Laboratory data

Experiments find that Fe3Se4 (C2/m, on one of the two iron sites, at 4.2 K, by neutron diffraction, for Fe) has an ordered moment of 2.9 μB.

Experiments find that Dy0.5Y0.5MnO3 (P63cm, hexagonal manganite, for Mn, 1.6 K) has an ordered moment of 3.7 μB.